It takes about 7.15 eV to lift an electron across the band gap of Lu₂Si₂O₇.

Eg(Cu₂WO₄) = 1.97 eV.

SrGeOS₂ has a 3.9 eV band gap.

The band gap of Zr₄Rh₂O is 0 eV, as it is metallic.

The conduction band of Na₃C₃N₃O₃ lies about 5.06 eV above its valence band.

For Ba₂ScSbO₆, the band gap is 4.2 eV.